The band gap is 5.27 eV in Ge(SeO3)2, against 2.31 eV in Mn2As4H32S16N8. Rb4GeP4S12 has a band gap of about 3.0 eV. Li2GeTeO6 (Eg = 4.65 eV) is a wide-gap material. Li4MgGe2S7 is a wide-gap material. Its band gap is approximately 4.12 eV. AlGe2 is a metal (Eg = 0 eV). What is the band gap of Ge3Rh5? It has none, as it is a metal. Ge10Rh4Y5 has a band gap of 0 eV. It is a metal. For Sr2MnGe2O7, Eg = 3.5 eV. GeLaPt has no band gap: it is a metal.